| composition | plasma energy [eV], measured |
|---|---|
| Ta (Im-3m, 295 K) | 7.2 |
| W (Im-3m) | 7 |